Table 8. Gap of some solids
Material	$E_g$ (eV)
Li2In2GeS6	3.45
Li2CoSn3S8	1.36
LiMgN	3.3
Li2GeTeO6	4.65
Li0.95Zn0.05Ge1.95Ga0.05N3	3.81
LiNiO2	0.4
LiB3O5	7.78
Cs2LiYBr6	5.7
Li2ZrTeO6	4.06
Li3SrMnN3	1.11